With a band gap of 2.22 eV, Rb₃AuP₂Se₈ is a semiconductor. EuAgSeF exhibits a band gap of around 2.11 eV.